C3O7 (P-1) by measurement -> unit cell 13.46 Å³ per atom
MnAs2F12 (I-42d, 293 K) by measurement -> unit cell a = 7.508 Å, c = 15.444 Å
N2H14Zn2C3P3O12 (P-1, 293 K) by measurement -> unit cell 9.37 Å³ per atom
Bi2Te1.95Se1.05 (R-3m) by measurement -> unit cell a = 4.28 Å, c = 29.86 Å
C3H4ON2 (P21/c, 100 K) by measurement -> unit cell 9.52 Å³ per atom
PbCu(SO4)(OH)2 (P21/m, linarite monoclinic) by measurement -> unit cell a = 9.682 Å, b = 5.646 Å
Cr1.76Mn0.24GaC (P63/mmc) by measurement -> unit cell a = 2.894 Å, c = 12.606 Å
C9H8BrN3O (P-1, 150 K) by measurement -> unit cell 10.91 Å³ per atom
NaNiO2 (C2/m, monoclinic layered, ferro-orbitally ordered) by measurement -> unit cell b = 2.841 Å, c = 5.567 Å
Sr2MgB2O6 (C2/m, 113 K) by measurement -> unit cell 11.35 Å³ per atom
NdPt (Cmcm) by measurement -> unit cell a = 3.846 Å, b = 10.769 Å, c = 4.542 Å, 23.51 Å³ per atom
Nb2Cr3Ga (P63/mmc) by measurement -> unit cell a = 4.945 Å
SbO2 (Pna21) by measurement -> unit cell a = 5.436 Å, b = 4.81 Å, c = 11.76 Å, 12.81 Å³ per atom
SrAg2Si2 (I4/mmm) by measurement -> unit cell a = 4.38 Å, c = 10.48 Å
Li3PrBi2 (P-3m1, 200 K) by measurement -> unit cell c = 7.435 Å
V2CoP2H8O14 (I4/m, 296 K) by measurement -> unit cell a = 6.307 Å, c = 13.615 Å, 10.03 Å³ per atom